With a band gap of approximately 3.98 eV, Li2HfTeO6 is a wide-gap material.

Another example is Ga2Se0.3Te2.7, with a band gap of around 1.15 eV.

The conduction band of CsZnLaTe3 lies approximately 2.12 eV above its valence band.

NbTe4 has no band gap: it is a metal.